The accepted value for the band gap of ruthenium monosilicide is approximately 0.26 eV. UIrSi3 is metallic, so its band gap is 0 eV. Another example is Ba3Zn6(TeO6)(Si2O7)2, with a band gap of approximately 4.4 eV. The band gap of chromium monosilicide (CrSi) is 0 eV, as it is metallic. With a band gap of approximately 0.15 eV, ReSi1.75 is a narrow-gap material. Mn4Si7 exhibits a band gap of 0.6 eV.